How wide is the band gap in LiCoPO4? It's approximately 4.6 eV. Eu3InP3 is characterized by a band gap of approximately 0.5 eV. With a band gap of about 0.5 eV, Eu3In2P4 is a semiconductor. The valence and conduction bands of NiPSe3 are separated by 1.2 eV.